Band-gap energy
- CsB3O5: 7.42 eV
- CsIO3: 4.2 eV